Table 2. Energy gap of some solids
Material	$E_g$ (eV)
Li2SnTeO6	4.0
LiCdP	1.3